OsB2
Band gap: 0 eV

BP
Band gap: 2.0 eV

Ba5(BO3)3F
Band gap: 5.3 eV

La3Ru8B6
Band gap: 0 eV

Mn2AlB2
Band gap: 0 eV

B (β-rhombohedral)
Band gap: 1.56 eV